Band gap
- La3WO6Cl3: 3.84 eV
- LaWN3: 1.2 eV
- WO2Cl2: 2.8 eV
- CsTi0.5W1.5O6: 3.5 eV
- NaBi(WO4)2: 3.47 eV
- WS2: 1.35 eV
- Ba2La2Zn(WO6)2: 3.75 eV
- W: 0 eV
- KY(WO4)2: 4.3 eV
- LiLaMgWO6: 3.7 eV